CeZn3P3 is a narrow-gap material whose band gap is about 0.37 eV. What is the band gap of UIr2Zn20? It has none, as it is a metal. ZnCe6Si2S14 is a semiconductor whose band gap is about 1.8 eV. K3Rb3Zn4Sn3Se13's band gap is 2.6 eV.